| Crystal | Band gap (eV) |
|---|---|
| Ti0.99Cu0.01O2 | 3.08 |
| praseodymium orthovanadate (PrVO4) | 3.06 |
| yttrium indate | 3.8 |
| gadolinium manganite (GdMnO3) | 1.2 |
| GaFeO3 | 2.7 |
| Sn3PO4F3 | 4.31 |
| Ba8Al2IrO14 | 0.7 |
| magnesium niobate (MgNb2O6) | 4.2 |
| trilithium vanadate | 3.87 |
| Nd3WO6Cl3 | 3.66 |